What is the bandgap of hafnium nickel stannide? It is approximately 0.49 eV.

It takes about 3.98 eV to lift an electron across the bandgap of Li₂HfTeO₆.

The bandgap of Hf₅Re₂₄ is 0 eV, as it is metallic.

HfRh has a bandgap of 0 eV. It is a metal.